Table 7. Bandgap of some solids
Material	Eg (eV)
Sn2SbS1.8Se0.2I3	1.6
SrSn0.8Al0.2O3	4.0
UCoSn	0
Pb2.2Sn0.8O4	2.5
Sn2SbSe2I3	1.22
Na8Sn2(Ge2S6)2	2.06
Pb0.93Sn0.07Te	0.16
Cs2SnCl5.6Br0.4	3.87
Li4CdSn2S7	2.59
Cu2BaSnS4	1.95